CeN (Fm-3m) | measured | bulk modulus 153 GPa
HfV2 (Fd-3m) | measured | bulk modulus 117 GPa
ZrC0.94 (Fm-3m, 300 K) | measured | bulk modulus 223 GPa
Ag2CrO4 (Pnma, powder, 295 K) | measured | bulk modulus 52 GPa
CaTiO3 (Pnma) | measured | bulk modulus 175 GPa
La3Te4 (I-43d) | measured | bulk modulus 50 GPa
Co (P63/mmc) | measured | bulk modulus 190 GPa
ScAlO3 (Pnma) | measured | bulk modulus 218 GPa
Ce7Ni3 (P63mc, at room temperature, by x-ray diffraction under pressure, on a powder) | measured | bulk modulus 24.6 GPa
GaAs (F-43m) | measured | bulk modulus 74.8 GPa
V15Ni (Im-3m) | measured | bulk modulus 168 GPa
LaMn0.8Ga0.2O3 (Pnma, orthorhombic perovskite Pbnm O', 300 K) | measured | bulk modulus 153 GPa
Li2CO3 (C2/c, powder) | measured | bulk modulus 31.5 GPa
YVO4 (I41/a, powder) | measured | bulk modulus 138 GPa
ReB2 (P63/mmc, hexagonal ReB2 type, 295 K) | measured | bulk modulus 383 GPa